Reported measurements

compound & method & unit cell \\
\hline
EuP4HO12 (P-1) & experiment & 13.01 Å³ per atom \\